Ytterbium hexaboride is a narrow-gap material whose band gap is 0.3 eV. YbAgCu4 is a metal ($E_g$ = 0 eV). It takes 5.0 eV to lift an electron across the band gap of ytterbium orthoaluminate (YbAlO3). Another example is yttrium sesquisulfide (Y2S3), with a band gap of around 2.58 eV.